Table 9. Band gap of some solids
Material	$E_g$ (eV)
KBa2Ta3O10	3.5
K2Hg3Sn2S8	2.4
K2Ag2SnSe4	1.8
K2BaSnS4	3.09
K2Cd2Te3	1.93
KTaO3 (perovskite)	3.57
Hg3K	0
KCu3S2	1.46
KH3(SeO3)2	4.88
KVO3	3.1